Reported measurements

Sb2Te2Se (R-3m, at 83 K, by angle-resolved photoemission, on a single crystal) by measurement -> band topology strong
WC (P-6m2, with triple points, by angle-resolved photoemission) by measurement -> band topology touching
SnSe (Fm-3m, at 40 K, by angle-resolved photoemission, on a film) by measurement -> band topology crystalline
BaSn3 (P63/mmc, with Dirac points about 0.7 eV below the Fermi level, at 20 K, by angle-resolved photoemission, on a single crystal) by measurement -> band topology touching
Sb (R-3m, by spin-resolved photoemission, on a single crystal) by measurement -> band topology strong